CuCr2S4 is a metal, with no forbidden gap.

Going from PbCrO4 to SrCrO4, the forbidden gap rises from 2.3 eV to 2.44 eV.

The valence and conduction bands of CrSi2 are separated by about 0.35 eV.

The forbidden gap of Cs2Cr3As3 is 0 eV, as it is metallic.

CrAsRh has a forbidden gap of 0 eV. It is a metal.